[experimental] LaPb6BrO7 (Cmcm, 293 K): unit cell = a = 9.59 Å, b = 16.15 Å, c = 8.15 Å, 21.0 Å³ per atom
[experimental] Zn0.77Mn0.23Se (F-43m): unit cell = a = 5.72 Å
[experimental] Ba2GeS4 (Pnma): unit cell = a = 8.96 Å, b = 6.88 Å, c = 12.22 Å, 26.9 Å³ per atom
[experimental] AlTeI7 (Pc): unit cell = a = 7.32 Å, b = 7.31 Å, c = 15.65 Å